Some typical values of the gap are 0 eV for CeCo2Si2, 0 eV for LaPdSi3, 0 eV for CaAlSi, 0.25 eV for SiBiTe3, 4.0 eV for Y3Si5N9O, 0.71 eV for Si0.068Ge0.916Sn0.016, 0 eV for RhSi3Th, 0 eV for SrAuSi3, 2.2 eV for Tl4SiS4 and 4.68 eV for Sr2Si5N8.